{"formula": "SrFeO3 (Pm-3m): Spin-glass transition temperature with half of the Fe in SrFeO3 replaced by Mn (cubic, oxygen-deficient sample)", "source": "measured", "value [K]": 25}